The forbidden gap is 2.93 eV in Ba2TeO, against 1.87 eV in CuAlGaO4.

For lanthanum manganite (LaMnO3), $E_g$ = 1.1 eV.

LiLu(MoO4)2 is a wide-gap material with a forbidden gap of about 3.58 eV.

Bi2MoO6 has a 2.7 eV forbidden gap.

How wide is the forbidden gap in barium calcium tungsten oxide (Ba2CaWO6)? It's about 3.6 eV.